Values from experiment

composition, source, value [degrees 2-theta]
"CdS (P63mc, film): Position of the (002) X-ray peak (Cu Kα1) of hexagonal CdS films with 15% of Cd replaced by Fe, up from 26.56° at 5% Fe; a higher angle means a shorter c axis", measured, 26.62